For BaHf0.365Zr0.635S3, E_g = 1.89 eV.

Zr is a metal (E_g = 0 eV).

For ZrMo2, the band gap is zero.

Zr0.25Nb0.75 has a band gap of 0 eV. It is a metal.

Another example is ZrW2O8, with a band gap of about 4.0 eV.

The band gap of Pd2ZrIn is 0 eV, as it is metallic.

Li2ZrTeO6 (E_g = 4.06 eV) is a wide-gap material.

For MnZn(GeN2)2, E_g = 2.6 eV.

The accepted value for the band gap of ZnSiP2 is 2.1 eV.

What is the band gap of Cu0.7Zn0.3? It has none, as it is a metal.